Measured properties

In the laboratory, CeIn7Pt2 (I4/mmm, 173 K) shows a unit cell of a = 4.599 Å, c = 21.58 Å.
In the laboratory, Er11Pd4In9 (Cmmm, powder) shows a unit cell of a = 14.42 Å, b = 21.71 Å, c = 3.614 Å.
According to lab measurements, RbEuAsS3 (P21/c, 100 K) has a unit cell of a = 9.079 Å, b = 8.367 Å, c = 8.675 Å.
In the laboratory, Rb2Au3 (Immm) shows a unit cell of a = 4.942 Å, b = 5.442 Å, c = 10.601 Å, 28.51 Å³ per atom.
According to lab measurements, BH11C6N2O5 (P21/c, 120 K) has a unit cell of 9.71 Å³ per atom.
According to lab measurements, Cd4As2I3 (Pa-3) has a unit cell of a = 12.993 Å, 30.46 Å³ per atom.
According to lab measurements, ZrSn2 (Fddd, powder, C54 (TiSi2 type)) has a unit cell of a = 5.643 Å, b = 9.574 Å, c = 9.927 Å.
According to lab measurements, Fe4H6S3N8O8 (P-1, 123 K) has a unit cell of 13.59 Å³ per atom.
According to lab measurements, Ag2Te (P21/c, monoclinic beta phase, P21/c setting) has a unit cell of a = 8.162 Å, b = 4.467 Å, c = 8.973 Å.
According to lab measurements, Na2Si2O5 (I41/a) has a unit cell of a = 11.869 Å, c = 7.176 Å, 14.04 Å³ per atom.
According to lab measurements, C7H6O4S2 (P-1, 100 K) has a unit cell of 11.43 Å³ per atom.
In the laboratory, Ba5V3ClO12 (P63/m) shows a unit cell of a = 10.547 Å, c = 7.744 Å, 17.76 Å³ per atom.
According to lab measurements, SnS0.77Se0.23 (Pnma) has a unit cell of a = 11.275 Å, b = 3.998 Å, c = 4.368 Å.
In the laboratory, Na2H4WO6 (Pbca, 291 K) shows a unit cell of a = 8.48 Å, b = 10.593 Å, c = 13.853 Å, 11.96 Å³ per atom.
In the laboratory, Ti2CuNi (Pmma) shows a unit cell of a = 4.28 Å.
According to lab measurements, KBe2B3O7 (C2/c, 293 K) has a unit cell of 10.75 Å³ per atom.